Another example is ZnBi12O20, with a band gap of 2.69 eV.

Take the band gap of Cu2ZnSn0.3Ge0.7S4 to be about 1.98 eV.

What is the band gap of ZrCo2Zn20? It has none, as it is a metal.

For ZnYb2S4, $E_g$ = 2.5 eV.

ZnEuGeS4 has a band gap of 2.26 eV.

ZnFe2O4 ($E_g$ = 1.9 eV) is a semiconductor.

The band gap of Cs2ZnGe3Te8 is 1.07 eV.

Zn0.05Cd0.95S exhibits a band gap of 2.48 eV.

Take the band gap of Zn2TiO4 to be 3.44 eV.

What is the band gap of ZnTiO3? It is around 3.1 eV.